NiCr₂O₄ is characterized by a bandgap of 1.8 eV.

What is the bandgap of Ce₇Ni₃? It has none, as it is a metal.

U₃Bi₄Ni₃ exhibits a bandgap of around 0.1 eV.

Ta₂NiS₅'s bandgap is approximately 0.27 eV.